The band gap is 0 eV for EuGePt and 0.64 eV for Ba2Cr4GeSe10.